Values from experiment

Bi (R-3m): Bulk modulus K0 of the bcc phase of Bi (high-pressure Bi-V, in place of R-3m), extrapolated to zero pressure by a Vinet fit to room-temperature compression data from 10 to 259 GPa (K0' = 5.8, V0 = 31.67 A^3 per atom); the value itself, not a change by measurement -> value 38.2 GPa
LiGaO2 (R-3m, powder, 1273 K): Pressure at which the R-3m (alpha) phase of LiGaO2 was prepared from the ambient orthorhombic Pna21 (beta) phase at 1000 °C; R-3m is the high-pressure phase (a synthesis condition, so an upper bound on the equilibrium transition pressure) by measurement -> value 7 GPa
Sb2S3 (Pnma, orthorhombic stibnite, 300 K): isostructural transition from layered to 3D structure by measurement -> value 11 GPa
AgReO4 (I41/a, powder): Shrinkage of the unit-cell volume of scheelite AgReO4 under quasi-hydrostatic pressure at room temperature, given as the zero-pressure bulk modulus K0 = -V dP/dV (second-order Birch-Murnaghan fit, K' fixed at 4, V0 = 341.1 A^3); the c axis shortens faster than a by measurement -> value 56.2 GPa
V (Im-3m, powder): Pressure at which bcc vanadium begins to distort to a rhombohedral structure on quasi-hydrostatic compression in helium at room temperature, with no detectable volume change by measurement -> value 65 GPa
Ga2S3 (Cc): Approximate pressure at which the monoclinic Cc phase transforms on compression to a new polymorph, identified after laser annealing as tetradymite-type (R-3m) by measurement -> value 16 GPa
SrCo2As2 (I4/mmm, powder, tetragonal to collapsed tetragonal, 7 K): onset of tetragonal to collapsed-tetragonal transition; coexistence up to about 18 GPa by measurement -> value 6 GPa
Zr (Im-3m, polycrystal): Bulk modulus K0 of bcc (beta) Zr extrapolated to zero pressure, from a Vinet fit to volumes measured between the phase's onset at 36 GPa and 67.8 GPa, with V0 fixed at 22.6 A^3/atom and K0' = 2.28 by measurement -> value 112 GPa